CsAgTeS3 ($E_g$ = 2.4 eV) is a semiconductor. Another example is Cs1.96K0.04AgBiBr6, with a band gap of 1.75 eV. For Ag3Sb, the band gap is zero. For silver niobium oxide (AgNbO3), $E_g$ = 2.8 eV. Consider Ag2BaGeSe4, which has a band gap of around 1.57 eV. AgRhO2's band gap is 1.7 eV. The conduction band of Ag3SI (β) lies approximately 1.11 eV above its valence band. The band gap in Ag2In2GeSe6 amounts to 1.55 eV. It takes 3.2 eV to lift an electron across the band gap of silver(I) chloride (AgCl). AgIn5Se8 exhibits a band gap of 1.1 eV.